Values from experiment

TiMn2 (P63/mmc, polycrystal, 295 K) | measured | Vickers hardness 11 GPa